Table 6. Band gap of some solids
Material	E_g (eV)
Cd2NF	2.48
CdS (wurtzite)	2.42
Zn0.1Cd0.9Te0.1S0.9	2.16
Cd0.908Zn0.092Te	1.56
MnCd4Te5	1.72
Cu1.85Zn0.66Cd0.44SnS4.1	1.41
Al2CdSe4	2.95
Cd(LuS2)2	2.5
K2Cd3Te4	2.26
CdSb	0.45